{"formula": "Sb2S3 (Pnma, powder, 300 K): Linear coefficient, at zero pressure, of the 108 cm-1 B1g Raman mode's frequency under hydrostatic pressure (not uniaxial stress); positive means stiffening on compression", "source": "experimental", "value [cm-1/GPa]": 2.2}
{"formula": "C4H10N2O4 (P212121): Rise in wavenumber per GPa of hydrostatic pressure of the 1077 cm-1 C-N stretching Raman mode of L-asparagine monohydrate (linear fit below 2.1 GPa, a range that spans transitions reported at about 0.1, 0.6 and 1.3 GPa; positive = stiffening)", "source": "experimental", "value [cm-1/GPa]": 4.8}
{"formula": "HfS2 (P-3m1, 1T, 300 K): A1g, linear pressure coefficient", "source": "experimental", "value [cm-1/GPa]": 4.71}
{"formula": "SrTiO3 (I4/mcm, tetragonal I4/mcm, 300 K): lowest A1g Raman mode", "source": "experimental", "value [cm-1/GPa]": 3.6}
{"formula": "WSe2 (P63/mmc): Pressure slope of the in-plane E2g^1 Raman mode (248.4 cm-1 at ambient pressure) of bulk 2H-WSe2 at room temperature, from a roughly linear trend over the low-pressure 2Hc phase (transition begins at 28.5 GPa); positive means the frequency rises under compression", "source": "experimental", "value [cm-1/GPa]": 0.72}
{"formula": "HgCr2S4 (Fd-3m, cubic normal spinel, 300 K): T1u infrared mode (2), second-highest TO mode", "source": "experimental", "value [cm-1/GPa]": 3.8}
{"formula": "Be (P63/mmc, hexagonal close-packed (alpha), 300 K): E2g, linear coefficient of quadratic fit in pressure up to about 80 GPa", "source": "experimental", "value [cm-1/GPa]": 2.806}
{"formula": "C10H8 (P21/c, 295 K): Pressure coefficient dν/dP of the intramolecular Raman mode at 1462.1 cm-1 (ambient); positive = stiffens under hydrostatic pressure", "source": "experimental", "value [cm-1/GPa]": 2.2}
{"formula": "Sb2S3 (Pnma, powder, 300 K): Slope of the 281.5 cm-1 Ag Sb-S stretching Raman mode's frequency under hydrostatic pressure (not uniaxial stress) up to 5 GPa; negative means softening on compression", "source": "experimental", "value [cm-1/GPa]": -0.9}
{"formula": "AlN (P63mc, film): Change in the A1(LO) Raman frequency of AlN per GPa of biaxial stress in the (0001) plane, tensile stress positive; a negative value means that tension softens the mode", "source": "experimental", "value [cm-1/GPa]": -2.68}
{"formula": "Cd(GaS2)2 (I-4): Zero-pressure slope dω/dP of the A breathing mode of sulfur around the vacancy (217 cm-1, strongest Raman line) under hydrostatic pressure (positive: frequency rises on compression)", "source": "experimental", "value [cm-1/GPa]": 7}
{"formula": "ZrSiO4 (I41/a, 300 K): Pressure slope of the SiO4 bending Raman mode of scheelite-type ZrSiO4 at 456 cm-1 (ambient), linear fit up to about 37 GPa (quasi-hydrostatic above 15 GPa); positive means stiffening under compression", "source": "experimental", "value [cm-1/GPa]": 2.2}